Table 2. Band gap of some solids
Material	E_g (eV)
CsSn0.28Ge0.72Br3	2.3
GeS0.63Se0.37	1.42
UCo2Ge2	0
BaCu2Ge0.3Sn0.7Se4	1.57
GeBi4Te7	0.21
CuInGeSe4	1.26
Ge0.8Si0.2	0.86
K4GeP4S12	3.0
KGaGeSe4	2.32
CsLaGeS4	3.6